PrPt2B2C has a band gap of 0 eV. It is a metal. LaPt2Si2 has no band gap: it is a metal.